Table 5. Band gap of some solids
Material	Eg (eV)
lithium gallium disulfide (LiGaS₂)	4.15
erbium sesquisulfide (Er₂S₃)	2.58
FeTa₃S₆	0
Zr0.2Ti0.8S3	1.19
Ce₄Si₃S₁₂	2.38
Rb₃Ta₂AsS₁₁	2.21
KBi₃S₅	1.26
GeS0.46Se0.54	1.36
Cu₂Sn₃S₇	0.93
La₅As₂S₉Cl₃	2.87